Table 4. Band gap of some solids
Material	E_g (eV)
ZnLa2Se4	1.86
CeMgZn2	0
Cd0.9432Zn0.0568Te	1.55
Cd0.9Zn0.1Te	1.57
Zn3In2S6	2.81
ZnSiP2	2.1